Measured properties

As measured, MgGaAu2 (P63/mmc, 297 K) is found to have a unit cell of a = 4.402 Å, c = 8.54 Å.
InSe (P63/mmc, beta polytype, hexagonal) was studied experimentally, and its unit cell equals a = 4.005 Å, c = 16.66 Å.
As measured, Pd0.32053Ag0.67947 (Fm-3m, film) is found to have a unit cell of a = 4.029 Å.
C10H20CoO12 (P-1, 293 K) was studied experimentally, and its unit cell equals 8.84 Å³ per atom.
NaIO3 (Pna21) was studied experimentally, and its unit cell equals a = 5.747 Å, b = 6.396 Å, c = 8.129 Å, 14.94 Å³ per atom.
As measured, CuH3C2NCl (Pnma) is found to have a unit cell of a = 8.545 Å, b = 3.869 Å, c = 12.692 Å, 13.11 Å³ per atom.
Gd4CdIr (F-43m, powder) was studied experimentally, and its unit cell equals a = 13.636 Å.
As measured, Li2CaSi2N4 (Pa-3, cubic, isotypic to Li2EuSi2N4) is found to have a unit cell of a = 10.569 Å.